Ga0.995B0.005Se
Band gap: 1.96 eV

Cu0.635Ga0.62Ge0.375S2
Band gap: 2.29 eV

Li0.6Ag0.4GaS2
Band gap: 3.4 eV

Al0.25Ga0.25In0.5P
Band gap: 2.25 eV